Experiments find that Ba2DySbO6 (Fm-3m, polycrystal, 97% dense) has a static permittivity of 17.
Experiments find that Ba2La2Zn(WO6)2 (R-3, polycrystal, 98% dense) has a static permittivity of 21.6.